ZnBi12O20 is a semiconductor. Its energy gap is about 2.69 eV.

Dibismuth trimolybdenum dodecaoxide (Bi2Mo3O12) has a wider energy gap (2.88 eV) than lanthanum manganite (1.1 eV).

How wide is the energy gap in vanadium dioxide (VO2)? It's about 0.65 eV.

The conduction band of sodium bromate lies 4.85 eV above its valence band.

Scandium iodate (Sc(IO3)3) is a wide-gap material with an energy gap of approximately 4.52 eV.